According to lab measurements, Ta (Im-3m, powder, bcc, 85 K) has a unit cell of a = 3.3 Å. In the laboratory, Ta (P-421m, beta-Ta, tetragonal sigma-phase type, 293 K) shows a unit cell of a = 10.2 Å, c = 5.31 Å. In the laboratory, VSe (P63/mmc) shows a unit cell of a = 3.58 Å, c = 5.98 Å, 16.6 Å³ per atom. In the laboratory, EuGd2O4 (Pnma, powder) shows a unit cell of a = 10.1 Å. According to lab measurements, Li3AuS2 (Ibam, 153 K) has a unit cell of a = 5.77 Å, b = 11.29 Å, c = 6.28 Å, 17.0 Å³ per atom. In the laboratory, Na0.35K0.65AsSe2 (Cc, 293 K) shows a unit cell of a = 7.76 Å, b = 10.16 Å, c = 12.4 Å. According to lab measurements, ZrNiSn (F-43m) has a unit cell of a = 6.1 Å. In the laboratory, H6C5SN2 (C2/c, 293 K) shows a unit cell of 10.6 Å³ per atom. According to lab measurements, Cu0.6Co0.3Zn0.1Fe2O4 (Fd-3m, powder, cubic spinel) has a unit cell of a = 8.41 Å. In the laboratory, C8H5FeNO2S (P-1, 100 K) shows a unit cell of 12.5 Å³ per atom. In the laboratory, SrLiCoF6 (P21/c) shows a unit cell of 13.1 Å³ per atom. In the laboratory, U2Tl2B11O25 (P1, 100 K) shows a unit cell of 12.7 Å³ per atom. According to lab measurements, Ce4S3O4 (Pbam) has a unit cell of a = 6.85 Å, b = 14.53 Å, c = 3.96 Å, 17.9 Å³ per atom. In the laboratory, ThCo5 (P6/mmm) shows a unit cell of a = 5 Å, c = 4 Å, 14.4 Å³ per atom. According to lab measurements, GdCu5 (P6/mmm) has a unit cell of a = 5.04 Å, c = 4.1 Å, 15.0 Å³ per atom. According to lab measurements, CoBP2HPbO9 (P-1, 293 K) has a unit cell of 11.2 Å³ per atom.